What is the bandgap of Ru7B3? It has none, as it is a metal.

RuS1.96 has a 1.38 eV bandgap.

NbRuB is a metal, with no bandgap.

MoRuP is a metal, with no bandgap.